| formula | unit cell, experimental |
|---|---|
| Eu5In2Sb6 (Pbam, orthorhombic Zintl phase, Pbam setting) | a = 12.51 Å, b = 14.584 Å, c = 4.624 Å |
| AlSe4Cl4 (Pca21) | a = 14.92 Å, b = 10.67 Å, c = 13.22 Å, 29.23 Å³ per atom |
| In0.54Al0.415Te (I4/mcm) | a = 8.439 Å, c = 6.799 Å |
| YCu5 (P6/mmm) | a = 5.005 Å, c = 4.097 Å, 14.81 Å³ per atom |
| Eu2BIN2 (P21/m) | a = 10.255 Å, b = 4.159 Å, c = 13.123 Å |
| BaAlGe (P-6m2) | a = 4.351 Å, c = 5.14 Å |